Experimental results

Al2Si2H4O9 (Cc, powder, 298 K) was studied experimentally, and its formation enthalpy equals -4100 kJ/mol. As measured, N2H4O3 (Pmmn) is found to have a formation enthalpy of -366 kJ/mol. As measured, CIN (R3m) is found to have a formation enthalpy of 165 kJ/mol. As measured, NbB2 (P6/mmm, 298 K) is found to have a formation enthalpy of -256 kJ/mol.